compound & method & bulk modulus [GPa] \\
\hline
Sc2O3 (Ia-3) & experiment & 198 \\
CeScO3 (Pnma, powder, orthorhombic perovskite, 300 K) & experiment & 177 \\
Pu (P21/m, at 18.4 K, by resonant ultrasound spectroscopy, on a polycrystal) & experiment & 72.3 \\
SmS (Fm-3m) & experiment & 47.6 \\
Fe2NiO4 (Fd-3m) & experiment & 198.2 \\
KHF2 (I4/mcm, powder) & experiment & 25.1 \\
MnGe (P213, powder, cubic B20) & experiment & 106 \\
EuTiO3 (Pm-3m, powder, cubic perovskite, 300 K) & experiment & 180.9 \\
CuAlO2 (R-3m) & experiment & 200 \\
NaNO2 (Imm2) & experiment & 21.9 \\
In0.539Nb3Te4 (P63/m) & experiment & 73 \\
Ti (P6/mmm) & experiment & 107 \\
GaSb (F-43m, at 298 K, from ultrasonic wave velocities) & experiment & 56.4 \\
MgMn2O4 (I41/amd, powder, tetragonal spinel) & experiment & 156 \\
Sc0.6Zr0.4F3.4 (Pm-3m, 298 K) & experiment & 73 \\
NaBr (Fm-3m) & experiment & 20.6 \\
NaMgF3 (Pnma, powder, orthorhombic perovskite) & experiment & 81 \\
MgAl2O4 (Fd-3m, powder, cubic spinel, 300 K) & experiment & 190.8 \\
DyVO4 (I41/amd, from the elastic constants) & experiment & 140 \\
CaMgSi2O6 (C2/c) & experiment & 112.4 \\
VN (Fm-3m, film) & experiment & 267.7 \\
SrMnO3 (P63/mmc, 4-layer polytype, powder) & experiment & 115.6 \\
TaN (P-62m, powder) & experiment & 288 \\
Ag (Fm-3m, 300 K) & experiment & 104 \\